Sr2ZnO2Cl2
Band gap: 3.66 eV

Cd0.9766Zn0.0234Te
Band gap: 1.51 eV

NaLiZnS2
Band gap: 3.41 eV

ZnGa2GeN4
Band gap: 3.02 eV

Sr2ZnGe2O7
Band gap: 4.31 eV

Zn5In2S8
Band gap: 2.84 eV

Na2ZnGe2S6
Band gap: 3.25 eV

InGaZn9O12
Band gap: 3.02 eV

Zn0.11Cd0.89Se
Band gap: 1.82 eV

SrZnSnSe4
Band gap: 2.14 eV